Li0.02Mg0.99Zr0.99N2 exhibits a forbidden gap of about 2.0 eV.

The accepted value for the forbidden gap of lithium aluminum nitride (Li3AlN2) is 4.4 eV.

The valence and conduction bands of LiMgP are separated by 2.43 eV.

BiLi is a metallic conductor, and has no forbidden gap.